[experimental] KSmP2S7 (P21/c): unit cell = 24.03 Å³ per atom
[experimental] UBrO5 (P21/c, 100 K): unit cell = 21.72 Å³ per atom
[experimental] Na5H7(Se2O9)2 (P-1): unit cell = a = 5.954 Å
[experimental] Na2H6PtO6 (P-3): unit cell = a = 5.798 Å
[experimental] FeAs (Pnma, powder, orthorhombic MnP-type, 300 K): unit cell = a = 5.439 Å, b = 3.373 Å, c = 6.026 Å
[experimental] CdCr2O4 (Fd-3m, powder, cubic spinel, 300 K): unit cell = a = 8.596 Å
[experimental] H2C3NF3 (P212121, 163 K): unit cell = a = 5.668 Å, b = 8.626 Å, c = 9.266 Å, 12.58 Å³ per atom
[experimental] Al0.88Sc0.12N (P63mc): unit cell = a = 3.172 Å, c = 5 Å
[experimental] Ca3Al2Si2 (Immm): unit cell = a = 4 Å, b = 4.576 Å, c = 18.24 Å, 23.85 Å³ per atom
[experimental] AgH3C4S2N2O4F6 (P21/c, 100 K): unit cell = 13.58 Å³ per atom
[experimental] C3H5ON (P21/c): unit cell = 8.33 Å³ per atom
[experimental] C7H5NO5Sr (P-1, 293 K): unit cell = 10.21 Å³ per atom
[experimental] Yb2SeO2 (P-3m1): unit cell = a = 3.761 Å, c = 6.697 Å, 16.41 Å³ per atom
[experimental] N2H16CdC6O11 (C2/c, 293 K): unit cell = 9.24 Å³ per atom
[experimental] NaAlSi2O6 (C2/c, 139 K): unit cell = 10.03 Å³ per atom
[experimental] Li3Fe2P3O12 (R-3): unit cell = a = 8.301 Å, c = 22.502 Å, 11.19 Å³ per atom
[experimental] Ba (Im-3m, 300 K): unit cell = a = 5.025 Å, 63.44 Å³ per atom
[experimental] Mn3PdN0.89 (Pm-3m, 295 K): unit cell = a = 3.993 Å
[experimental] TlAsS2 (P21/c): unit cell = 25.61 Å³ per atom
[experimental] V3H18C4Se6N2O22 (P-1, 100 K): unit cell = 10.71 Å³ per atom
[experimental] C3H6N8O (P21/c, 115.75 K): unit cell = a = 8.538 Å
[experimental] K3NaP2O6F2 (P-3m1): unit cell = a = 5.761 Å, c = 7.374 Å, 15.14 Å³ per atom
[experimental] Gd3NiGe2 (Pnma): unit cell = b = 4.196 Å
[experimental] Ge0.995Ti0.005Te (R3m, 295 K): unit cell = a = 4.164 Å, c = 10.663 Å